| Compound | Eg (eV) |
|---|---|
| Bi2Mo0.94W0.06O6 | 2.56 |
| Ge0.969Ga0.026Mo0.005O2 | 4.6 |
| BMo2 | 0 |
| molybdenum ditelluride | 1.0 |
| Mo4Ru2Se8 | 1.3 |
| vanadyl molybdate | 1.6 |
| magnesium molybdate (MgMoO4) | 4.97 |
| Zn2Mo3O8 | 1.9 |
| MoWS4 | 1.4 |
| molybdenum diphosphide (MoP2) | 0 |